SrPt2Bi2 is a metallic conductor, and has no gap. Another example is Cu2SrSiS4, with a gap of approximately 3.04 eV. Take the gap of Sr2GaNbO6 to be 3.8 eV. The conduction band of SrZn2P2 lies approximately 1.7 eV above its valence band.